Reported measurements

ZrCo0.97Pd0.03Bi (F-43m, 98.6% dense, 4.8e+20 carriers per cm³, Hall, 295 K) by measurement -> electron mobility 9.94 cm²/(V s)